Consider barium copper sulfur fluoride, which has a bandgap of about 3.2 eV.

What is the bandgap of BaZr0.92Fe0.08O3? It is about 3.2 eV.